The band gap is 1.2 eV for CuTe2I, 2.32 eV for lead(II) iodide (PbI2), 6.0 eV for calcium iodide, 0.14 eV for bismuth(I) iodide (BiI), 5.58 eV for BaBrI, 1.3 eV for cesium hexaiodoplatinate, 1.38 eV for Cs2TiI2Br4, 6.2 eV for potassium iodide, 1.3 eV for elemental iodine (I) and 1.32 eV for bismuth selenoiodide.